The forbidden gap is 3.95 eV for La3Ga5.5Nb0.5O14, 3.52 eV for Ba₂ZnTeO₆, 3.2 eV for SrTiO₃, 2.6 eV for Ni₃TeO₆, 1.9 eV for CuRhO₂ and 1.77 eV for Ba₃In₂Cu₂S₂O₅.